Consider CdCl₂, which has a band gap of approximately 6.4 eV. Consider CsCdSmSe₃, which has a band gap of 2.47 eV. ZnCd₃O₄ (Eg = 2.8 eV) is a semiconductor. The conduction band of Na₆Cd₇S₁₀ lies around 2.62 eV above its valence band.